LaPO4 (P21/c, polycrystal) by measurement -> shear modulus 58 GPa